The bandgap of SrHfO3 is 6.1 eV.

Sr2CdGe2OS6 is characterized by a bandgap of 3.13 eV.

Consider SrMg3SiN4, which has a bandgap of 3.9 eV.

SrPd3O4 is a narrow-gap material with a bandgap of around 0.22 eV.

The accepted value for the bandgap of SrNb2O6 is about 4.18 eV.

SrGa2S4 exhibits a bandgap of 4.4 eV.